Table 8. Gap of some solids
Material	E_g (eV)
Ba₂NiWO₆	3.2
Ba0.928Ca0.072Si2	1.17
Ba₃Ge₂O₄Te₃	2.08
BaSF	2.7